Reported measurements

| formula | value [GPa], experimental |
|---|---|
| CaFe2As2 (I4/mmm, tetragonal to collapsed tetragonal, 300 K): tetragonal to collapsed tetragonal | 1.7 |